| Crystal | Band gap (eV) |
|---|---|
| K(NiS)2 | 0 |
| PbGeS3 | 2.57 |
| OsSbS | 1.2 |
| BiSI | 1.63 |